The gap is 3.65 eV for BaSn(PO4)2 and 2.24 eV for Ba2GdInSe5.